Fe(OH)2 (P-3m1, powder, for Fe, 10 K) by measurement -> ordered moment 3.5 μB
AgCrSe2 (R3m, powder, layered R3m, ordered Ag, for Cr, 1.5 K) by measurement -> ordered moment 2.6 μB
Ba2TmRuO6 (Fm-3m, at 10 K, by neutron diffraction, on a powder, for Tm) by measurement -> ordered moment 1.9 μB
MnAsRh (P-62m, roughly, at 6 K, by neutron diffraction, for Mn) by measurement -> ordered moment 3.5 μB
BaYMn2O5 (P4/nmm, powder, for Mn) by measurement -> ordered moment 3.9 μB
USi2Pd2 (I4/mmm, give or take 0.1, at 5 K, by neutron diffraction, on a single crystal, for U) by measurement -> ordered moment 2.2 μB
MnNi (P4/mmm, give or take 0.3, by neutron diffraction, for Mn) by measurement -> ordered moment 3.8 μB
FeCl3 (R-3, for Fe, 4.2 K) by measurement -> ordered moment 4.3 μB
SrFe2S2O (Pmmn, powder, for Fe, 10 K) by measurement -> ordered moment 3.3 μB
TbNi2B2C (I4/mmm, borocarbide, for Tb) by measurement -> ordered moment 7.8 μB
Co2SnO4 (Fd-3m, for Co, 1.6 K) by measurement -> ordered moment 2 μB
LaFeO3 (Pnma, orthorhombic perovskite, for Fe) by measurement -> ordered moment 4.6 μB
MnAs (P63/mmc, at 4 K, by neutron diffraction, for Mn) by measurement -> ordered moment 3.3 μB
Mn3Si2Te6 (P-31c, for Mn) by measurement -> ordered moment 4.5 μB
Cs2NaFeCl6 (Fm-3m, powder, for Fe, 1.5 K) by measurement -> ordered moment 3.4 μB
UAs (Fm-3m, for U) by measurement -> ordered moment 2.2 μB
SrMnBi2 (I4/mmm, at 10 K, by neutron diffraction, on a single crystal, for Mn) by measurement -> ordered moment 3.8 μB
Co(SbO2)2 (P42/mbc, powder, for Co) by measurement -> ordered moment 3.7 μB
MnNiSi (Pnma, powder, for Mn) by measurement -> ordered moment 2.6 μB
Sr2DyRuO6 (P21/c, powder, monoclinic B-site ordered double perovskite, for Dy, 3.5 K) by measurement -> ordered moment 4.9 μB
MnNi (P4/mmm, for Mn) by measurement -> ordered moment 3.8 μB
BaMn2Sb2 (I4/mmm, at 6 K, by neutron diffraction, on a single crystal, for Mn) by measurement -> ordered moment 3.8 μB
MnTiO3 (R3c, for Mn, 2 K) by measurement -> ordered moment 3.9 μB
MnP (Pnma, for Mn) by measurement -> ordered moment 1.3 μB
BaMnSb2 (I4/mmm, at 4 K, by neutron diffraction, on a single crystal, for Mn) by measurement -> ordered moment 4 μB
TlCo2S2 (I4/mmm, for Co) by measurement -> ordered moment 0.82 μB
Er2Ti2O7 (Fd-3m, cubic pyrochlore, for Er) by measurement -> ordered moment 3.5 μB
Nd2Zr2O7 (Fd-3m, pyrochlore, for Nd) by measurement -> ordered moment 1.1 μB
FeAu3 (Fm-3m, for Fe) by measurement -> ordered moment 3 μB
MnSn2 (I4/mcm, for Mn) by measurement -> ordered moment 2.3 μB
MnCo2Ge (Fm-3m, for Mn) by measurement -> ordered moment 3.2 μB
CeAgSb2 (P4/nmm, powder, tetragonal ZrCuSi2 type, for Ce) by measurement -> ordered moment 0.33 μB